Reported measurements

compound	unit cell (experimental)
PbSO4 (Pnma, powder)	a = 8.48 Å
K2FeP2S6 (P21/c)	24.28 Å³ per atom
Fe3Pt (Pm-3m)	a = 3.727 Å
GdN (Fm-3m)	a = 4.98 Å
Na2UMo2O10 (P212121)	a = 7.23 Å, b = 11.324 Å, c = 12.013 Å, 16.39 Å³ per atom
Ce0.5La0.5 (Fm-3m)	a = 5.242 Å
Pr3InN (Pm-3m)	a = 5.01 Å
TbCu3(OH)6Cl3 (P-3m1, powder, trigonal kagome layered, 4 K)	a = 6.78 Å, c = 5.593 Å
Mn3NiN (Pm-3m, 295 K)	a = 3.886 Å
CH3ON5 (P-1, 298 K)	8.77 Å³ per atom
C20H14N4 (P-1, 150 K)	a = 5.671 Å, b = 8.163 Å, c = 8.587 Å
H2C2O (P21, 298 K)	10.86 Å³ per atom
MgY2Se4 (Fd-3m, powder)	a = 11.571 Å
Ba4B2N4O (Cmce)	a = 15.753 Å, b = 7.291 Å, c = 7.319 Å, 19.11 Å³ per atom
Ca5Ga2As6 (Pbam)	a = 11.357 Å, b = 13.224 Å, c = 4.138 Å, 23.90 Å³ per atom
Cs3Mo6P10O38 (P-1)	14.70 Å³ per atom
Ag0.82Sb0.82Cd0.36S2 (C2/c, 295 K)	a = 12.853 Å, c = 13.23 Å
V2P3H19C6N2O11 (P-1, 100 K)	9.88 Å³ per atom
NdMnO3 (Pnma, powder, 295 K)	a = 5.844 Å
YbAu (Pm-3m)	a = 3.563 Å, 22.62 Å³ per atom
Sr3Co2O6 (R-3c, powder)	a = 9.611 Å, c = 10.701 Å
LiFeAsHO5 (P-1, 120 K)	10.33 Å³ per atom
Ca2Al2SiO7 (P-421m)	a = 7.69 Å, c = 5.1 Å, 12.57 Å³ per atom
MgTiO3 (R-3)	a = 5.055 Å, c = 13.899 Å, 10.25 Å³ per atom